What is the bandgap of lutetium monosilicide? It has none, as it is a metal. With a bandgap of about 0.74 eV, Si0.096Ge0.882Sn0.022 is a semiconductor. PrCu2Si2 is metallic, so its bandgap is 0 eV. Y5Si3 is a metal, with no bandgap. LaSi10 has a bandgap of 0 eV. It is a metal. It takes 1.36 eV to lift an electron across the bandgap of Cu2.07Zn1.06Ge0.86Si0.10Se4.